Values from experiment

- Cu12Sb4S13 (I-43m): unit cell (measured) a = 10.329 Å
- NdS (Fm-3m): unit cell (measured) a = 5.701 Å, 23.16 Å³ per atom